Rb4CuSb2Cl12 is a semiconductor. Its band gap is around 0.9 eV. Rb3Na(MoO4)2's band gap is about 4.84 eV. The accepted value for the band gap of Rb2SnBr5.5I0.5 is around 2.29 eV. Rb2TiCu2S4 has a band gap of 2.19 eV. For RbFe2As2, the band gap is zero. Take the band gap of RbI to be 6.1 eV.